Measured properties

[lab-measured] In4Se3 (Pnnm): elastic constant C13 = 22.4 GPa
[lab-measured] TiB1.97 (P6/mmm): elastic constant C13 = 95.25 GPa
[lab-measured] URu2Si2 (I4/mmm, 20 K): elastic constant C13 = 112.8 GPa
[lab-measured] Si(NiO2)2 (Pnma, 293 K): elastic constant C13 = 109 GPa
[lab-measured] MgF2 (P42/mnm, 298 K): elastic constant C13 = 63.5 GPa
[lab-measured] Bi2Te3 (R-3m, 280 K): elastic constant C13 = 27 GPa
[lab-measured] SnO2 (P42/mnm): elastic constant C13 = 156 GPa
[lab-measured] Be2SiO4 (R-3): elastic constant C13 = 136 GPa